With a band gap of 3.52 eV, Sr₃GeOSe₄ is a wide-gap material.

CuCrSnSe₄'s band gap is 0.5 eV.